EuRu₄Sb₁₂
Band gap: 0 eV

SiSbTe₃
Band gap: 0.6 eV